The band gap of Fe2Mo3O8 (1.0 eV) is narrower than that of Y2Mo4O15 (3.5 eV). Gd2MoO6 is a wide-gap material whose band gap is 3.28 eV. The band gap of KMo6S8 is 0 eV, as it is metallic.